formula & method & value [1] \\
\hline
MnHO2 (P21/c): Pressure derivative of the bulk modulus, dK/dP at zero pressure (positive: stiffens under compression), from a third-order Birch-Murnaghan fit to 10.1 GPa at room temperature with K0 = 91(3) GPa & experiment & 7 \\
TiAl (P4/mmm): Axial ratio c/a of gamma-TiAl (four-atom face-centred L1_0 cell) when 5 at.% Zr replaces Ti in a Ti-44Al-0.2B alloy; it falls from 1.0124 without Zr & experiment & 1.0069 \\